Reported measurements

formula, source, unit cell
CaAl4O7 (C2/c), experimental, 12.43 Å³ per atom
"ScAuAl (P-62c, 295 K)", experimental, "a = 7.229 Å, c = 7.242 Å"